Measured properties

[experimental] K2CuH6C6N4O9 (P21/c, 100 K): unit cell = 12.15 Å³ per atom
[experimental] LiEuS2O8 (Pnn2): unit cell = a = 7.632 Å, b = 7.632 Å, c = 5.566 Å, 13.51 Å³ per atom
[experimental] Cd0.975Zn0.025S (P63mc): unit cell = a = 4.131 Å, c = 6.71 Å
[experimental] EuSi2 (P6/mmm): unit cell = a = 4.052 Å, c = 4.482 Å, 21.24 Å³ per atom
[experimental] Li2Ni3P4O14 (P21/c, 298 K): unit cell = 10.59 Å³ per atom
[experimental] BaMnGaF7 (C2/c, 293 K): unit cell = 13.45 Å³ per atom
[experimental] C18H4F4N4S4 (P-1): unit cell = a = 3.855 Å, b = 6.64 Å, c = 16.61 Å
[experimental] SmCrO4 (I41/amd): unit cell = a = 7.244 Å, c = 6.347 Å, 13.88 Å³ per atom
[experimental] ZrGaCu (P63/mmc): unit cell = a = 4.197 Å, c = 6.491 Å
[experimental] KSi (P-43n, 293 K): unit cell = a = 12.62 Å, 31.40 Å³ per atom
[experimental] AgInTe2 (I-42d): unit cell = a = 6.44 Å, c = 12.634 Å
[experimental] EuIrP (P213): unit cell = a = 6.272 Å
[experimental] NaMnSi2O6 (C2/c, 295 K): unit cell = a = 9.513 Å, b = 8.621 Å, c = 5.354 Å
[experimental] C5H4N3O2 (P-1, 100 K): unit cell = 10.57 Å³ per atom
[experimental] DyCuGe (P63mc, polycrystal, 300 K): unit cell = a = 4.231 Å, c = 7.179 Å
[experimental] Fe0.53Cr0.47As2 (Pnnm): unit cell = a = 5.377 Å, b = 6.137 Å, c = 2.931 Å
[experimental] C6H4BBrO2 (C2/c, 120 K): unit cell = a = 10.725 Å, b = 10.068 Å, c = 7.208 Å
[experimental] Ga2S3 (Cc, powder, monoclinic alpha'-Ga2S3, 300 K): unit cell = a = 11.127 Å, b = 6.412 Å, c = 7.038 Å
[experimental] U2Pt2Sn (P42/mnm): unit cell = a = 7.668 Å, c = 7.389 Å
[experimental] CaMnSi2O6 (C2/c): unit cell = 11.65 Å³ per atom
[experimental] Na8Ga5.39Si40.61 (Pm-3n, type-I clathrate, 302 K): unit cell = a = 10.321 Å
[experimental] TbCo2Si2 (I4/mmm, polycrystal): unit cell = a = 3.885 Å, c = 9.743 Å
[experimental] C12H14N4O5 (P-1, 150 K): unit cell = 9.66 Å³ per atom
[experimental] K2NaNiF6 (Fm-3m, powder): unit cell = a = 8.21 Å
[experimental] BaAlGeH (P3m1, powder): unit cell = a = 4.345 Å
[experimental] C6H8O2N2S (P21/c, 150 K): unit cell = 9.85 Å³ per atom
[experimental] CrSn2 (Fddd): unit cell = a = 5.424 Å, b = 9.428 Å, c = 18.47 Å, 19.68 Å³ per atom
[experimental] MgZnNiTi3O9 (R-3): unit cell = a = 5.054 Å, c = 13.874 Å
[experimental] YbPd3 (Pm-3m): unit cell = a = 4.04 Å, 16.48 Å³ per atom
[experimental] Ga (C2/c, 248 K): unit cell = 18.54 Å³ per atom
[experimental] PrCl3O12 (P63/m): unit cell = a = 9.336 Å, c = 5.849 Å, 13.80 Å³ per atom
[experimental] Ca5P3O12F (P63/m): unit cell = a = 9.387 Å, c = 6.892 Å, 12.52 Å³ per atom